What is the bandgap of TlNi2Se2? It has none, as it is a metal. YNi4B is metallic, so its bandgap is 0 eV. Ni12P5 is a metallic conductor, and has no bandgap. With a bandgap of 3.5 eV, NiBr2 is a wide-gap material.